The valence and conduction bands of CuTe2Br are separated by approximately 1.2 eV. E_g(Pr2TeO2) = 2.6 eV.